AlMo₃ is a metal (Eg = 0 eV). Cu₂MnAl is a metal, with no band gap. CaAlSi is a metallic conductor, and has no band gap. YbCuAl has a band gap of 0 eV. It is a metal. The band gap of AuAl is 0 eV, as it is metallic. It takes 2.33 eV to lift an electron across the band gap of Al0.44In0.56P.